| Crystal | E_g (eV) |
|---|---|
| CeRu2Si2 | 0 |
| Ru7B3 | 0 |
| CeORuP | 0 |
| RuSb2 | 0.3 |
| Ru2Zr | 0 |
| LiAg3(RuO3)2 | 0.1 |